MgYb2S4
Band gap: 2.5 eV

CaMg2AlN3
Band gap: 3.54 eV

MgAl2S4
Band gap: 4.14 eV

Na4MgSi2Se6
Band gap: 2.85 eV